| Material | $E_g$ (eV) |
|---|---|
| Hg3AsS4Cl | 2.41 |
| LaOs4As12 | 0 |
| Ag3AsS3 | 2.0 |
| B12As2 | 3.47 |
| AlAs | 2.16 |
| SiAs | 1.45 |
| Ga0.5In0.5As | 0.72 |
| Ga2.5As1.5Se1.5 | 1.6 |
| In0.91Ga0.09As | 0.47 |
| NaSn2As2 | 0 |